Mo3Ge
Bandgap: 0 eV

TlMo6O17
Bandgap: 0 eV

Mo4P3
Bandgap: 0 eV

Zn2Mo3O8
Bandgap: 1.9 eV

InMo3Se3
Bandgap: 0 eV

Mo7Ir3
Bandgap: 0 eV